Experimental results

By experiment, one obtains for Cu0.96InTe2 (I-42d) a unit cell of a = 6.212 Å, c = 12.359 Å.
Measurements on K4Nb2S11 (Pca21, 293 K) yield a unit cell of a = 13.107 Å, b = 7.471 Å, c = 17.966 Å, 25.87 Å³ per atom.
By experiment, one obtains for BaTiOF4 (Pbcm) a unit cell of a = 5.172 Å, b = 13.755 Å, c = 5.518 Å, 14.02 Å³ per atom.
Measurements on Li3AsO4 (Pmn21, powder) yield a unit cell of b = 5.386 Å.
Measurements on BaNdInO4 (P21/c, 293 K) yield a unit cell of 15.78 Å³ per atom.
Measurements on C16H2Br2F10N4 (P-1, 100 K) yield a unit cell of a = 4.959 Å, b = 8.559 Å, c = 10.259 Å.
By experiment, one obtains for IrAs3 (Im-3) a unit cell of a = 8.467 Å.
By experiment, one obtains for SrVO3 (Pm-3m) a unit cell of a = 3.842 Å, 11.35 Å³ per atom.
By experiment, one obtains for Mn2Sb3ClO6 (P2/c, 293 K) a unit cell of 16.91 Å³ per atom.
Measurements on Zr10CrSb5 (I4/mcm) yield a unit cell of a = 11.097 Å, c = 5.566 Å.
By experiment, one obtains for RhPb (P-62m, distorted kagome, ZrNiAl-like distortion of CoSn type, 293 K) a unit cell of a = 5.679 Å, c = 4.431 Å.
By experiment, one obtains for Na6Mg2C4SO16 (Fd-3m) a unit cell of a = 13.9 Å, 11.58 Å³ per atom.